Ba3In2Ag2Se2O5
Energy gap: 1.44 eV

silver niobium oxide (AgNbO3)
Energy gap: 2.8 eV